Cu(OH)Cl
Bandgap: 2.4 eV

Ca₂FeClO₃
Bandgap: 2.19 eV

Gd₂CCl₂
Bandgap: 0.39 eV

tritellurium dichloride (Te₃Cl₂)
Bandgap: 1.52 eV

CsSnBr₂Cl
Bandgap: 2.1 eV

Al₂Ag₂Bi₂S₃Cl₈
Bandgap: 2.2 eV